Measured properties

When Ba5Fe4S11 (Pmn21) is measured, the unit cell is a = 16.06 Å, b = 7.26 Å, c = 8.863 Å, 25.83 Å³ per atom.
When BaHo2CoO5 (Pnma) is measured, the unit cell is a = 12.267 Å, b = 5.714 Å, c = 7.064 Å.
When Al2NiO4 (Fd-3m, powder) is measured, the unit cell is a = 8.044 Å.
Researchers measured TiRh (P4/mmm) and found that its unit cell is a = 2.951 Å, c = 3.354 Å, 14.60 Å³ per atom.
Researchers measured C10H4F2O2S (Pnma, 120 K) and found that its unit cell is b = 11.59 Å.
When LiC6N4 (P2/c, 20 K) is measured, the unit cell is 15.15 Å³ per atom.
When CrN (Fm-3m, cubic B1 rocksalt, paramagnetic, 300 K) is measured, the unit cell is a = 4.14 Å.
Researchers measured MoP (P-6m2) and found that its unit cell is a = 3.223 Å, c = 3.191 Å, 14.35 Å³ per atom.
Researchers measured RhGe4 (P3121, 300 K) and found that its unit cell is a = 6.194 Å, c = 7.803 Å.
Researchers measured KTaTe3 (P21/c, 293 K) and found that its unit cell is 33.06 Å³ per atom.
When H3OUF6 (Ia-3) is measured, the unit cell is a = 10.45 Å.
Researchers measured Ti3AlC2 (P63/mmc, powder) and found that its unit cell is a = 3.062 Å, c = 18.544 Å.
Researchers measured C4H10N4O2 (P-1, 295 K) and found that its unit cell is a = 5.112 Å, b = 7.944 Å, c = 9.247 Å.
When Rb0.93Co0.93V1.07F6 (Fd-3m, 301 K) is measured, the unit cell is a = 10.325 Å.
Researchers measured Si0.174Ge0.826O2 (P3121) and found that its unit cell is a = 4.971 Å, c = 5.587 Å.
When CsSnCl3 (P21/c, powder, 303 K) is measured, the unit cell is a = 5.739 Å.
When NpOs2 (Fd-3m, polycrystal) is measured, the unit cell is a = 7.528 Å.
When Ti0.23Nb0.77N (Fm-3m, film) is measured, the unit cell is a = 4.35 Å.
When MnO2 (I4/m) is measured, the unit cell is a = 9.815 Å, c = 2.847 Å, 11.43 Å³ per atom.
When NaSn (I41/acd) is measured, the unit cell is a = 10.46 Å, c = 17.39 Å, 29.73 Å³ per atom.
Researchers measured Ni3TeO6 (R3, trigonal (rhombohedral lattice), corundum-related, hexagonal setting, 300 K) and found that its unit cell is a = 5.11 Å, c = 13.74 Å.
When C8H12Cl6N6O2Sn (P-1, 295 K) is measured, the unit cell is 12.55 Å³ per atom.
Researchers measured Er4Zr3O12 (R-3) and found that its unit cell is a = 9.698 Å, c = 9.054 Å.
When C7H13NO2 (P-1, 293 K) is measured, the unit cell is 8.07 Å³ per atom.
Researchers measured U(Al2Fe)4 (I4/mmm, 295 K) and found that its unit cell is a = 8.736 Å, c = 5.03 Å.
When KSbO3 (Pn-3) is measured, the unit cell is a = 9.6 Å, 14.75 Å³ per atom.
Researchers measured Gd3Ga5O12 (Ia-3d) and found that its unit cell is a = 12.383 Å, 11.87 Å³ per atom.
Researchers measured NaH4ClO2 (P21/c, 150 K) and found that its unit cell is 11.84 Å³ per atom.
Researchers measured Al2SiO4F1.42(OH)0.58 (Pnma, orthorhombic topaz, Pbnm setting) and found that its unit cell is a = 4.662 Å, b = 8.823 Å, c = 8.387 Å.
When CS2N2Cl (P21/c, 180 K) is measured, the unit cell is 18.85 Å³ per atom.
Researchers measured NpSe3 (P21/m, 100 K) and found that its unit cell is a = 5.592 Å, b = 4.002 Å, c = 9.422 Å.
When LiZnFeF6 (P42/mnm) is measured, the unit cell is c = 9.154 Å.